Calcium indium sulfide (CaIn2S4) possesses a forbidden gap of 1.98 eV. Dicalcium plumbide is known to have a forbidden gap of 0.46 eV. For Ca3Rh4Sn13, the forbidden gap is zero. With a forbidden gap of around 1.2 eV, Ca2FeOsO6 is a semiconductor. Ca5C60 has a forbidden gap of 0 eV. It is a metal. Ca3Mn2O7 is characterized by a forbidden gap of approximately 1.29 eV. The accepted value for the forbidden gap of barium calcium tungstate (Ba2CaWO6) is 3.6 eV. For CaBi3, the forbidden gap is zero. Ca3Ir4Sn13 has a forbidden gap of 0 eV. It is a metal. The forbidden gap of Ba0.928Ca0.072Si2 is approximately 1.17 eV.